For YCrB4, $E_g$ = 0.2 eV. What is the band gap of Cr? It has none, as it is a metal. For YbIn5Co, the band gap is zero. CoSn3 has no band gap: it is a metal. What is the band gap of Co? It has none, as it is a metal. CoTa3S6 has a band gap of 0 eV. It is a metal.